GaSe (P-6m2): Solubility limit of chromium in GaSe: the highest Cr content reached in Cr-doped crystals grown from the melt by the Bridgman method, as a percentage of the crystal's mass (a concentration, not an energy) by measurement -> value 0.006 mass% Cr